| Compound | $E_g$ (eV) |
|---|---|
| BaB₂O₄ | 6.2 |
| La₂CoIrO₆ | 0.26 |
| Sr₂FeNbO₆ | 2.06 |
| Bi₂O₂(OH)(NO₃) | 3.24 |